The valence and conduction bands of Pb₇Sb₈S₁₉ are separated by around 1.4 eV.

What is the forbidden gap of VS₄? It is approximately 1.0 eV.

Sn₂S₃ has a forbidden gap of 1.1 eV.

Co₃Sn₂S₂ has a forbidden gap of 0 eV. It is a metal.

Ag₂CdGeS₄ is a semiconductor. Its forbidden gap is around 2.32 eV.

What is the forbidden gap of ZrSnS₃? It is 1.16 eV.

CeS is a metal, with no forbidden gap.

Cs₂ZnGe₃S₈ is a wide-gap material whose forbidden gap is around 3.32 eV.

AgCdAsS₃ is a semiconductor with a forbidden gap of around 2.2 eV.

The accepted value for the forbidden gap of La₅As₂S₉Cl₃ is 2.87 eV.